E_g(RbHgSbSe₃) = 1.75 eV. U₃Sb₄Rh₃ has no forbidden gap: it is a metal.